Some typical values of the energy gap are 0.59 eV for Ge0.914Sn0.086, 2.2 eV for Li2CdSnSe4, 3.1 eV for BaSnO3, 1.8 eV for K3AgSn3Se8, 0.7 eV for ZnSnAs2 and 0.2 eV for Pb0.8Sn0.2Te.